Take the forbidden gap of lithium magnesium nitride to be 3.3 eV.

With a forbidden gap of around 2.43 eV, LiMgP is a semiconductor.